Values from experiment

Task: give the experimental result for La11Ni4In9 (Cmmm, polycrystal).
Answer: unit cell a = 15.02 Å

Q: What unit cell has been measured for CePdAl3 (Cmcm, orthorhombic, Cmcm setting, 300 K)?
A: a = 6.38 Å, b = 10.41 Å, c = 5.97 Å.

Task: give the experimental result for MgSiP2 (I-42d).
Answer: unit cell a = 5.72 Å

Q: What unit cell has been measured for Fe2N0.650C0.270 (P-31m, 295 K)?
A: a = 4.78 Å, c = 4.4 Å.

Q: What unit cell has been measured for MgH4N2 (I41/acd)?
A: a = 10.37 Å, c = 20.15 Å, 9.7 Å³ per atom.

Q: What unit cell has been measured for RbReF6 (R-3, powder)?
A: c = 7.75 Å.

Task: give the experimental result for Au (Fm-3m).
Answer: unit cell a = 4.08 Å

Q: What unit cell has been measured for Tm2Be2GeO7 (P-421m, powder, 295 K)?
A: c = 4.75 Å.

Task: give the experimental result for CeMo2Si2C (P4/mmm, tetragonal CeCr2Si2C-type).
Answer: unit cell a = 4.21 Å, c = 5.38 Å

Task: give the experimental result for KMnF4 (P21/c, 293 K).
Answer: unit cell b = 7.64 Å

Task: give the experimental result for Cs2LiVS4 (Fddd).
Answer: unit cell a = 5.83 Å, b = 13.61 Å, c = 24.18 Å

Task: give the experimental result for Nb2As0.3S0.7C (P63/mmc, 293 K).
Answer: unit cell a = 3.31 Å, c = 11.65 Å